Values from experiment

Si3N4 (P63) | experimental | elastic constant C33 574 GPa
AlN (P63mc, film, wurtzite) | experimental | elastic constant C33 395 GPa
CaMg(CO3)2 (R-3) | experimental | elastic constant C33 115 GPa
Bi2Fe4O9 (Pbam, 295 K) | experimental | elastic constant C33 183.7 GPa
SmScO3 (Pnma) | experimental | elastic constant C33 287 GPa
SnO2 (P42/mnm) | experimental | elastic constant C33 449.6 GPa
Se (P3221, at room temperature, on a single crystal) | experimental | elastic constant C33 83.6 GPa
Tb (P63/mmc, 295 K) | experimental | elastic constant C33 73.3 GPa
CaNdGa3O7 (P-421m, 295 K) | experimental | elastic constant C33 187 GPa
Al2SiO4.58F1.42H0.58 (Pnma) | experimental | elastic constant C33 286 GPa
C (P63/mmc, hexagonal graphite) | experimental | elastic constant C33 36 GPa
K3NaCr2O8 (P-3m1, 295 K) | experimental | elastic constant C33 64.4 GPa
Lu (P63/mmc) | experimental | elastic constant C33 80.86 GPa
Zn (P63/mmc, 300 K) | experimental | elastic constant C33 63.5 GPa
Te (P3121) | experimental | elastic constant C33 71.7 GPa
BaIF (P4/nmm) | experimental | elastic constant C33 31.9 GPa